{"formula": "WS2 (P63/mmc, 300 K): B exciton, direct transition at K", "source": "experimental", "value [meV/GPa]": 36}
{"formula": "Ga2HgSe4 (I-4): Pressure coefficient dEg/dP of the direct band gap of defect-chalcopyrite HgGa2Se4 under hydrostatic compression (not biaxial strain), linear fit below 3 GPa, uncertainty 3 meV/GPa; positive means the gap widens on compression (data of Manjón et al. 2010)", "source": "experimental", "value [meV/GPa]": 31}
{"formula": "DyVO4 (I41/a): pressure coefficient of the band gap", "source": "experimental", "value [meV/GPa]": -33}
{"formula": "LuVO4 (I41/amd): Pressure coefficient dEg/dP of the direct band gap of zircon-type LuVO4, linear from ambient pressure to the transition near 8 GPa (positive: the gap widens under hydrostatic compression)", "source": "experimental", "value [meV/GPa]": 18.9}
{"formula": "WS2 (P63/mmc, 295 K): Shift of the direct B exciton energy (the higher, spin-orbit-split transition) of bulk WS2 per GPa of hydrostatic pressure, linear fit up to about 1.7 GPa at room temperature (positive: the energy rises under compression)", "source": "experimental", "value [meV/GPa]": 36}
{"formula": "PbS (Fm-3m, nanostructure): Pressure coefficient of the lowest exciton absorption peak of quantum-confined rock-salt PbS nanocrystals 3.7 nm in diameter, linear fit from ambient to about 5 GPa (negative: red shift on compression)", "source": "experimental", "value [meV/GPa]": -50.1}
{"formula": "BN (P63/mmc): Pressure coefficient dE/dP of the reflectance feature of the direct excitonic transition (near 6.1 eV) of hexagonal BN under hydrostatic pressure up to 2.5 GPa; negative means a redshift on compression (uncertainty 2 meV/GPa; the authors note that weakening or broadening of the exciton may contribute to the shift)", "source": "experimental", "value [meV/GPa]": -26}
{"formula": "InN (P63mc, film, 295 K): Slope of the fundamental band gap with hydrostatic pressure, dEg/dP (positive: the gap widens on compression), from absorption-edge shifts of four layers extrapolated to zero electron density", "source": "experimental", "value [meV/GPa]": 32}
{"formula": "GaN (P63mc): Hydrostatic pressure coefficient of the band gap of wurtzite GaN, dEg/dP (positive: the gap widens under compression)", "source": "experimental", "value [meV/GPa]": 41.4}
{"formula": "Cs2TeCl6 (Fm-3m, powder): Average rate at which the indirect optical (Tauc) gap narrows under compression from 0.4 to 19.6 GPa; positive means the gap decreases with pressure", "source": "experimental", "value [meV/GPa]": 18.7}
{"formula": "WS2 (P-6m2, film, 1 layer): Pressure coefficient dE/dP of the direct optical gap (photoluminescence peak) of monolayer WS2 on SiO2/Si, in the linear region of a hydrostatic run to 4 GPa; positive means the gap widens under pressure", "source": "experimental", "value [meV/GPa]": 54}
{"formula": "TiClO (Pmmn, powder): Pressure slope dEg/dp of the transport gap of TiOCl (Arrhenius activation energy of the resistance at 270-300 K, a rough estimate much smaller than the optical gap) between 6 and 13 GPa of quasi-hydrostatic pressure, not biaxial strain; negative means the gap narrows on compression", "source": "experimental", "value [meV/GPa]": -39}
{"formula": "GaN (P63mc, film, wurtzite): direct gap at Gamma, uncorrected for substrate", "source": "experimental", "value [meV/GPa]": 39}